| Compound | $E_g$ (eV) |
|---|---|
| Cs3Bi0.96Sb1.04Br9 | 2.47 |
| Ca₃AlSb₃ | 0.65 |
| Sb1.97Cr0.03Te3 | 0.17 |
| NdOs₄Sb₁₂ | 0 |